Laboratory data

[measured] LiAl (Fd-3m, 295 K): resistivity = 21 μΩ cm
[measured] LuB2Os3 (P6/mmm, polycrystal, 300 K): resistivity = 126 μΩ cm
[measured] ThS (Fm-3m, polycrystal, 295 K): resistivity = 20 μΩ cm
[measured] Ni3Se4 (C2/m, polycrystal, 300 K): resistivity = 100 μΩ cm
[measured] SrRuO3 (Pnma, film, 25 nm, orthorhombic perovskite, 295 K): resistivity = 190 μΩ cm
[measured] ErAgGe (P-62m, along c, 300 K): resistivity = 100 μΩ cm
[measured] MnSb (P63/mmc, film, 16 nm, 295 K): resistivity = 93 μΩ cm
[measured] MnCo2Si (Fm-3m, film, 300 K): resistivity = 31.5 μΩ cm